Bi2FeCrO6 has a bandgap of 1.5 eV.

The bandgap of Cr2GaC is 0 eV, as it is metallic.

TmCrO3 possesses a bandgap of 3.29 eV.

Take the bandgap of CrFeO3 to be about 1.67 eV.

CrTe is a metallic conductor, and has no bandgap.

What is the bandgap of CeCrGe3? It has none, as it is a metal.